Measured properties

Fe (Fm-3m, 1173 K): Tetragonal shear constant C' = (C11 - C12)/2 of bcc iron at 1173 K, lower than the 0.16 x 10^12 dyn/cm2 of fcc iron at 1428 K | lab-measured | value 0.1 10^12 dyn/cm2